How wide is the bandgap in Cs4CuSb2Cl12? It's 1.0 eV. What is the bandgap of SiSbTe3? It is 0.6 eV. Consider CuSbS2, which has a bandgap of 1.5 eV. K3Sb (α)'s bandgap is approximately 1.1 eV. For Ge8Sb2Te11, the bandgap is 0.58 eV. LaOs4Sb12 is metallic, so its bandgap is 0 eV. USb has no bandgap: it is a metal. Si2Sb2Te5 and Ca5Sb2(NH)2 have bandgaps of 0.62 and 1.88 eV, respectively. RbV3Sb5 is a metallic conductor, and has no bandgap.